composition & method & elastic constant C11 [GPa] \\
\hline
GaN (P63mc, 300 K) & experiment & 390 \\
Fe0.56Ni0.44 (Fm-3m) & experiment & 186 \\
AgCl (Fm-3m, 20 K) & experiment & 75.85 \\
Al2SiO5 (Pnnm) & experiment & 233.4 \\